indium(II) sulfide
Band gap: 1.9 eV

Hg7InS6Cl5
Band gap: 2.54 eV

YbInCu4
Band gap: 0 eV

NaInS1.5Se0.5
Band gap: 2.89 eV